Consider KEuSiS4, which has a band gap of around 1.72 eV. Going from Cu2ZnSiTe4 to potassium silicofluoride (K2SiF6), the band gap rises from 1.47 eV to 9.6 eV. For pentavanadium trisilicide, the band gap is zero. The conduction band of beryllium orthosilicate (Be2SiO4) lies 8.5 eV above its valence band. K2EuSiSe5 is a semiconductor with a band gap of 2.0 eV.